Nb3Be2
Band gap: 0 eV

Lu3NbO7
Band gap: 3.8 eV

KNb3O8
Band gap: 3.7 eV

LiNbO3
Band gap: 4.0 eV

SrNb2V2O11
Band gap: 2.01 eV

Nb3Cl8
Band gap: 1.12 eV